Te2V2O9
Band-gap energy: 2.0 eV

Tl2InGaTe4
Band-gap energy: 0.88 eV

YbTe
Band-gap energy: 1.8 eV

CdTeO3
Band-gap energy: 3.9 eV